BiSeBr
Band gap: 1.5 eV

K2HgSnSe4
Band gap: 2.01 eV

AgAsSe2
Band gap: 0.9 eV

Ba2InSbSe5
Band gap: 1.92 eV

YbSe
Band gap: 1.35 eV

Tl2SiSe3
Band gap: 2.1 eV